ScV0.6P0.4O4 has a 3.2 eV band gap.

For ScV0.3P0.7O4, the band gap is 3.94 eV.

With a band gap of 0.6 eV, V2O3 is a semiconductor.

VSi2 is a metal (Eg = 0 eV).

V3Al is a metallic conductor, and has no band gap.

LaVO3 is a semiconductor. Its band gap is about 1.1 eV.